Energy gap
- BaGa₂SiS₆: 3.75 eV
- BaGeOS₂: 4.43 eV
- Ba₃Zn₆(TeO₆)(Si₂O₇)₂: 4.4 eV
- Ba₂BiInSe₅: 1.4 eV
- BaSn₃: 0 eV
- CsBa₂GeS₄Cl: 3.33 eV